Ruthenium diboride (RuB2) is a metal, with no band gap. PrRu4Sb12 is metallic, so its band gap is 0 eV. CeRu2Ge2 is metallic, so its band gap is 0 eV. The conduction band of Mo4Ru2Se8 lies 1.3 eV above its valence band. Ru2Si3 (orthorhombic) (Eg = 1.08 eV) is a semiconductor. The band gap of ZrRuAs is 0 eV, as it is metallic.